For FeAgO2, the gap is 1.82 eV. With a gap of approximately 1.92 eV, AgInO2 is a semiconductor. AgTlSe2 is characterized by a gap of 0.72 eV. AgCl is characterized by a gap of 3.2 eV. Ag2CrO4 has a 1.8 eV gap. For Ag5Cd8, the gap is zero. Ag5IO6 possesses a gap of about 1.4 eV. AgNb0.35Ta0.65O3 is a semiconductor. Its gap is 3.0 eV. Ag2BaSnS4 is known to have a gap of around 1.88 eV. AgLu(MoO4)2 is characterized by a gap of around 3.08 eV.